Al2Cu has no band gap: it is a metal. Zr2Al is a metallic conductor, and has no band gap. How wide is the band gap in CuAl0.75Ga0.25O2? It's approximately 3.17 eV. With a band gap of about 2.33 eV, Al0.44In0.56P is a semiconductor. It takes 2.06 eV to lift an electron across the band gap of CuAlTe2. The band gap of Al2Sc is 0 eV, as it is metallic. The band gap of TaAl3 is 0 eV, as it is metallic. Au2Al is a metal (Eg = 0 eV). UAl2 is metallic, so its band gap is 0 eV. The accepted value for the band gap of AlSb is about 1.6 eV.